Table 4. Band gap of some solids
Material	E_g (eV)
cadmium thiochromite (CdCr₂S₄)	1.6
Cd0.9Be0.1Te	1.72
cadmium silicon diarsenide	1.55
Li₂CdGeS₄	3.15
CsCdAuS₂	3.06
Cd₅Te₄Se	1.43